| Material | Band gap (eV) |
|---|---|
| AgCd2GaSe4 | 1.7 |
| AgIO4 | 1.69 |
| AgBi(PSe3)2 | 1.4 |
| AgAlO2 | 2.95 |
| CuAlBr3Cl | 4.39 |
| Al2Ru | 0.3 |
| ScAlAu2 | 0 |
| ZrAl | 0 |
| AlH3 | 3.72 |
| TaAl | 0 |